Table 1. Gap of some solids
Material	E_g (eV)
LaTaO₂N	1.9
bismuth tantalate (BiTaO₄)	2.7
TaIrGe	1.64
TaFeSb	0.53